Experimental results

Q: What pressure derivative of the bulk modulus has been measured for VO2 (P21/c, give or take 1, at room temperature, by x-ray diffraction under pressure, on a single crystal)?
A: 7.

Q: What pressure derivative of the bulk modulus has been measured for Fe (Im-3m, by ultrasonic measurement)?
A: 5.29.

Task: give the experimental result for CeO2 (Fm-3m, by x-ray diffraction under pressure, on a powder).
Answer: pressure derivative of the bulk modulus 4.25

Q: What pressure derivative of the bulk modulus has been measured for TlInTe2 (I4/mcm, fitted with a bulk modulus of 19.4 GPa, at 300 K, by x-ray diffraction under pressure, on a thin pellet)?
A: 7.3.

Q: What pressure derivative of the bulk modulus has been measured for PrMnO3 (Pnma, at room temperature, by x-ray diffraction under pressure, on a powder)?
A: 4.5.

Task: give the experimental result for KMgF3 (Pm-3m, by high-pressure x-ray diffraction, on a powder).
Answer: pressure derivative of the bulk modulus 4.7

Task: give the experimental result for Ca3Al2Si3O12 (Ia-3d, for the adiabatic bulk modulus, at room temperature, by Brillouin spectroscopy, on a polycrystal with 179 nm grains).
Answer: pressure derivative of the bulk modulus 4.41

Q: What pressure derivative of the bulk modulus has been measured for YAsO4 (I41/amd, give or take 0.7, at room temperature, by x-ray diffraction under pressure, on a powder of a natural crystal)?
A: 4.1.